Band gap
- CsPb2Cl5: 4.27 eV
- LaBi2ClO4: 2.79 eV